CsAlSiO4 (Pna21, powder, along b, 273 K) was studied experimentally, and its linear thermal expansion coefficient equals -9.97 10⁻⁶/K. Zr2Co0.583Ni0.417 (I4/mcm, 303 to 573 K) was studied experimentally, and its linear thermal expansion coefficient equals 9 10⁻⁶/K. CaZrO3 (Pnma, 298 to 1675 K) was studied experimentally, and its linear thermal expansion coefficient equals 10.4 10⁻⁶/K. MgAl2O4 (Fd-3m, 293 K) was studied experimentally, and its linear thermal expansion coefficient equals 5.4 10⁻⁶/K. MgSiO3 (P21/c, powder, 293 to 1094 K) was studied experimentally, and its linear thermal expansion coefficient equals 9.97 10⁻⁶/K. As measured, Al2Si2PbO8 (C2/c, 293 to 973 K) is found to have a linear thermal expansion coefficient of 4.2 10⁻⁶/K. As measured, SnO2 (P42/mnm, along c, 295 K) is found to have a linear thermal expansion coefficient of 3.7 10⁻⁶/K. Ga2O3 (C2/m, powder, along a, 295 K) was studied experimentally, and its linear thermal expansion coefficient equals 2.84 10⁻⁶/K. As measured, Sc (P63/mmc, along c, 295 K) is found to have a linear thermal expansion coefficient of 15.3 10⁻⁶/K. Nd2Si2O7 (P41, polycrystal, 295 to 1523 K) was studied experimentally, and its linear thermal expansion coefficient equals 12.5 10⁻⁶/K. CuInTe2 (I-42d, 300 K) was studied experimentally, and its linear thermal expansion coefficient equals 9.29 10⁻⁶/K. As measured, BaRuO3 (P63/mmc, 4-layer polytype, powder, along c, 323 to 873 K) is found to have a linear thermal expansion coefficient of 14.1 10⁻⁶/K. AlSi2HO6 (P-1, powder, along a, 298 K) was studied experimentally, and its linear thermal expansion coefficient equals 5.5 10⁻⁶/K. Al2.01SiO4.43F1.57H0.43 (Pnma, along b, 298 to 1173 K) was studied experimentally, and its linear thermal expansion coefficient equals 8.1 10⁻⁶/K. HfC (Fm-3m, polycrystal, 85.3% dense, 298 to 2273 K) was studied experimentally, and its linear thermal expansion coefficient equals 7.66 10⁻⁶/K. As measured, Ir0.75Rh0.25 (Fm-3m, 295 to 403 K) is found to have a linear thermal expansion coefficient of 7.63 10⁻⁶/K. Ba0.4Sr0.6MoO4 (I41/a, 298 to 1273 K) was studied experimentally, and its linear thermal expansion coefficient equals 11.3 10⁻⁶/K. As measured, Cd0.906Mg0.094 (P63/mmc, in the basal plane, 299 to 570 K) is found to have a linear thermal expansion coefficient of 35.1 10⁻⁶/K. As measured, CaZrO3 (Pnma, along b, 298 to 1675 K) is found to have a linear thermal expansion coefficient of 10.9 10⁻⁶/K. As measured, Ti6Si2B (P-62m, polycrystal, in the basal plane, 298 to 873 K) is found to have a linear thermal expansion coefficient of 9.7 10⁻⁶/K. As measured, CuGaSe2 (I-42d, along c, 295 K) is found to have a linear thermal expansion coefficient of 5.2 10⁻⁶/K. As measured, EuZn2P2 (P-3m1, powder, in the basal plane, 300 K) is found to have a linear thermal expansion coefficient of 10.1 10⁻⁶/K. As measured, HfO2 (P21/c, 295 K) is found to have a linear thermal expansion coefficient of 5.27 10⁻⁶/K. As measured, Na3NpO4 (Fmmm, powder, along c, 298 to 973 K) is found to have a linear thermal expansion coefficient of 12.4 10⁻⁶/K.